Ti0.95Sb0.05O2 possesses a gap of 3.1 eV. What is the gap of KSbP₂S₆? It is about 2.9 eV. The accepted value for the gap of Yb(MnSb)₂ is about 0.4 eV. The gap of CeAuSb₂ is 0 eV, as it is metallic. KHgSb is a narrow-gap material whose gap is around 0.2 eV. NiMnSb is metallic, so its gap is 0 eV.